It takes 2.05 eV to lift an electron across the band gap of RbZnAgS2. For AgIn5S8, Eg = 1.8 eV. The accepted value for the band gap of K2Ag2GeSe4 is 2.0 eV. AgMo6S8 is a metallic conductor, and has no band gap.